Experimental results

According to lab measurements, Ca3.47Lu0.53Bi3 (I-43d, cubic anti-Th3P4, 200 K) has a unit cell of a = 9.555 Å.
In the laboratory, Na2Li5Sn4 (R-3m) shows a unit cell of a = 4.723 Å, c = 71.78 Å, 21.01 Å³ per atom.
According to lab measurements, VSe2 (P-3m1, powder, 1T trigonal) has a unit cell of a = 3.356 Å, c = 6.104 Å.
According to lab measurements, C14H18Cl2N2Pd (P-1, 293 K) has a unit cell of 10.51 Å³ per atom.
According to lab measurements, C9H7N5 (P-1, 293 K) has a unit cell of 10.68 Å³ per atom.
In the laboratory, BaNd2CoO5 (Immm) shows a unit cell of a = 3.808 Å, b = 5.956 Å, c = 11.8 Å.
In the laboratory, C14H16MgN2O12 (P-1, 200 K) shows a unit cell of 9.75 Å³ per atom.
In the laboratory, TbNi4Si (Cmmm, powder, 1.5 K) shows a unit cell of a = 5.048 Å, b = 8.205 Å, c = 3.942 Å.